CsCl
Band gap: 8.3 eV

Cs2WO1.3Cl4.7
Band gap: 1.35 eV

La5As2S9Cl3
Band gap: 2.87 eV

CsSnCl2.7Br0.3
Band gap: 2.71 eV

Cd2P3Cl
Band gap: 1.87 eV

La3Se4Cl
Band gap: 1.75 eV